KPb2C2O6F is known to have a forbidden gap of 3.9 eV.

For KSb, the forbidden gap is 0.9 eV.

Consider KLaGeS4, which has a forbidden gap of 3.4 eV.

KPb2Cl5 is a wide-gap material with a forbidden gap of 4.79 eV.